CuGaSnSe4 has a wider band gap (1.42 eV) than Gd2CuO4 (1.41 eV).